Mg3Sb1.1Bi0.9 has a forbidden gap of approximately 0.24 eV.

BiBr0.5I0.5 exhibits a forbidden gap of around 0.1 eV.

LaPdBi (Eg = 0.05 eV) is a narrow-gap material.

With a forbidden gap of 2.62 eV, TbV2BiO8 is a semiconductor.

For GeBi4Te7, the forbidden gap is 0.21 eV.

Bi4O7 is characterized by a forbidden gap of about 1.82 eV.

It takes about 2.47 eV to lift an electron across the forbidden gap of Cs3Bi1.2Sb0.8Br9.

BiCu has no forbidden gap: it is a metal.

Bi2O2NCN has a forbidden gap of around 1.8 eV.

The forbidden gap in AgPbBiSe3 amounts to 0.48 eV.